Band gap
- TbV₂BiO₈: 2.62 eV
- calcium tantalum oxynitride (CaTaO₂N): 2.4 eV
- La₂MnNiO₆: 1.4 eV
- strontium yttrium tantalate: 4.7 eV
- EuCu₃Fe₄O₁₂: 0.12 eV
- Cu₆Ge₆O₁₈: 3.47 eV
- indium hydroxide: 5.15 eV
- ZnCd₃O₄: 2.8 eV
- manganese chromite: 2.5 eV
- NdZnAsO: 1.9 eV